The forbidden gap of UCoAl is 0 eV, as it is metallic.

U6Ni is a metal (Eg = 0 eV).

It takes 2.57 eV to lift an electron across the forbidden gap of SrTmCuS3.

Tm2S3 is a semiconductor whose forbidden gap is 2.43 eV.